| Compound | E_g (eV) |
|---|---|
| HfS1.81Te0.19 | 0.88 |
| Hg0.8Cd0.2Te | 0.17 |
| CdTeO3 | 3.9 |
| Bi0.6Sb1.4Te3 | 0.18 |
| GeTe | 0.7 |
| TeO3 | 3.25 |
| LaCuOTe | 2.31 |
| Ag2Te | 0.06 |
| Li2ZrTeO6 | 4.06 |
| Zn0.88Mn0.12Te | 2.32 |